Ni0.3333TiS2 is a metal, with no band gap.

Pb0.67La0.22TiO3 has a wider band gap (3.26 eV) than Zr0.8Ti0.2S3 (1.65 eV).

For trititanium aluminide, the band gap is zero.

The band gap of Ti0.9375V0.0625O2 (2.91 eV) is narrower than that of Sr0.95La0.05TiO3 (3.02 eV).